{"formula": "BaTiO3 (Amm2): Factor by which the permittivity along [001] jumps up on going from tetragonal P4mm (5,000) to cubic Pm-3m (16,500) at the Curie point; cubic divided by tetragonal, from Meyerhofer's 1958 data", "source": "measured", "value [ratio]": 3.3}